| Crystal | Eg (eV) |
|---|---|
| LaCu2Si2 | 0 |
| BaCu2S2 | 2.3 |
| U3Cu3Sn4 | 0 |
| SrTmCuS3 | 2.57 |
| TaCuS3 | 1.24 |
| Cu2BaGeS4 | 2.49 |
| SrLaCuS3 | 1.86 |
| CuTh2 | 0 |
| Cu2FeSnS4 | 1.5 |
| LaCuSb2 | 0 |